Band gap
- HgSO₄: 4.13 eV
- Ca₂V₂O₇: 2.67 eV